By experiment, one obtains for SrF2 (Fm-3m, 295 K) a linear thermal expansion coefficient of 19 10⁻⁶/K.
By experiment, one obtains for Cd0.78Mg0.22 (P63/mmc, along c, 335 to 572 K) a linear thermal expansion coefficient of 20.8 10⁻⁶/K.
By experiment, one obtains for PdSn4 (Aea2, along a, 298 K) a linear thermal expansion coefficient of 12.81 10⁻⁶/K.
Measurements on Ba(BO2)2 (R3c, powder, in the basal plane, 293 to 973 K) yield a linear thermal expansion coefficient of 3 10⁻⁶/K.
By experiment, one obtains for P (Cmce, powder, A17 orthorhombic, along c, 298 to 750 K) a linear thermal expansion coefficient of 6.72 10⁻⁶/K.
Measurements on CaCO3 (R-3c, in the basal plane, 293 to 373 K) yield a linear thermal expansion coefficient of -5.22 10⁻⁶/K.
Measurements on CoSi (P213, 300 K) yield a linear thermal expansion coefficient of 9.8 10⁻⁶/K.
By experiment, one obtains for CdO (Fm-3m, 305 to 1005 K) a linear thermal expansion coefficient of 14.33 10⁻⁶/K.